Table 4. Energy gap of some solids
Material	Eg (eV)
Sn4As3	0
K2Hg3Sn2S8	2.4
Ni2SnU2	0
Cu2ZnSn0.3Ge0.7S4	1.98